Measured properties

- Cd(GaO2)2 (Fd-3m, powder, 295 K): Photon energy of the photoluminescence excitation maximum of the host's self-activated emission with 60% of the Cd in CdGa2O4 replaced by Zn, up from 30,581 cm-1 without Zn (an excitation peak that follows the gap, not an absorption edge): value (measured) 37258 cm-1